| Compound | Eg (eV) |
|---|---|
| Sm2O3 | 5.0 |
| Sm2Te3 | 0.7 |